The valence and conduction bands of MgEr2S4 are separated by approximately 2.38 eV.

ErPdSb has a band gap of approximately 0.28 eV.

The accepted value for the band gap of CeErS3 is around 1.3 eV.

What is the band gap of ErMn6Sn6? It has none, as it is a metal.

The conduction band of DyNbO4 lies 4.93 eV above its valence band.

For Dy4O4Se3, E_g = 1.32 eV.

Ba2DySbO6 is characterized by a band gap of approximately 4.52 eV.

Dy is a metal, with no band gap.

Dy2O2Bi is a metal (E_g = 0 eV).

With a band gap of 1.6 eV, Cu3DyS3 is a semiconductor.